Another example is NdZnAsO, with a band gap of 1.9 eV.

What is the band gap of Ca4Bi6O13? It is 2.82 eV.

Another example is Sr2Cu(ClO)2, with a band gap of about 2.0 eV.

Zn2GeO4 (E_g = 4.68 eV) is a wide-gap material.

Sr2CdTeO6 is characterized by a band gap of 3.8 eV.

E_g(PrO2) = 2.0 eV.